KBiSe₂ (alloy) ($E_g$ = 0.84 eV) is a semiconductor. Ba₂BiInS₅ and BiZn₂VO₆ have energy gaps of 1.55 and 2.4 eV, respectively. BaZr0.999Bi0.001O3 has a 4.9 eV energy gap. BiBr possesses an energy gap of about 0.22 eV. $E_g$(Bi₇O₅F₁₁) = 4.05 eV.